Bandgap
- Li₂CdSnS₄: 3.26 eV
- Cu₂BaSnS₄: 1.95 eV
- Na₈Sn₂(Ge₂S₆)₂: 2.06 eV
- barium stannate (BaSnO₃): 3.1 eV
- Cs₂Sn₂IBr₅: 1.71 eV
- Cu₂BaSnSe₃S: 1.55 eV
- K₂Au₂SnS₄: 2.78 eV
- Ba₈Sn₄S₁₅: 2.31 eV
- Cs2SnI5.28Br0.72: 1.29 eV
- Li₂MnSn₃S₈: 1.28 eV